NiH2SO5 (C2/c, to a triclinic structure) | lab-measured | transition pressure 2.5 GPa
Ag2S (P21/c, to an orthorhombic P2₁2₁2₁ phase, by synchrotron x-ray diffraction, on a bulk sample) | lab-measured | transition pressure 5.1 GPa